E_g(Sr2TiO3F2) = 3.36 eV.

Ti(SnO2)2 is a semiconductor whose band gap is around 1.5 eV.

E_g(bismuth pyrotitanate) = 3.0 eV.

Cadmium titanium oxide (CdTiO3)'s band gap is approximately 2.8 eV.

With a band gap of 1.82 eV, TiSnO3 is a semiconductor.

Consider Na2La2Ti3O10, which has a band gap of approximately 3.5 eV.